The gap of tin selenide (SnSe) is 0.9 eV.

The conduction band of ditin trisulfide (Sn2S3) lies 1.1 eV above its valence band.

Sr2SnSe3F2 is a semiconductor whose gap is 2.24 eV.

$E_g$(SnS1.6Se0.4) = 1.9 eV.

The gap in CsInSn2Se6 amounts to approximately 1.78 eV.

Ag2HgSnS4 is known to have a gap of 1.38 eV.